The band gap is 1.75 eV for Lu0.5Sc0.5FeO3, 4.88 eV for Li2Cd3(SeO3)4, 4.5 eV for CaGdAlO4, 2.0 eV for Cu3V2O8, 3.37 eV for MgTi2(PO5)2 and 6.97 eV for Ba2Ca(BO2)6.